Consider Bi₄B₂O₉, which has a bandgap of approximately 3.02 eV. The accepted value for the bandgap of BiCoO₃ is 1.7 eV. YPdBi is a narrow-gap material. Its bandgap is 0.1 eV. The accepted value for the bandgap of GeSbBiTe₄ is 0.2 eV.